zinc nitride fluoride (Zn2NF)
Forbidden gap: 2.8 eV

Be0.6Zn0.4O
Forbidden gap: 5.01 eV

Zn5In2S8
Forbidden gap: 2.84 eV

zinc monoarsenide (ZnAs)
Forbidden gap: 0.9 eV

Zn2Te3O8
Forbidden gap: 3.75 eV

CaZn2N2
Forbidden gap: 1.9 eV